Consider Na2CaV4O12, which has a bandgap of approximately 2.92 eV.

It takes around 3.88 eV to lift an electron across the bandgap of Na3Sn2ClF6.

NaYbO2 possesses a bandgap of about 4.5 eV.

How wide is the bandgap in Na2MoO4? It's about 4.57 eV.

E_g(Na2In2SiS6) = 3.27 eV.

NaLa(WO4)2 is a wide-gap material with a bandgap of 4.07 eV.